Bandgap
- GaCuO2 (Pna21): 1.47 eV
- Li2PdO3: 2.29 eV
- Ni3(PO4)2: 4.74 eV
- WO3: 2.7 eV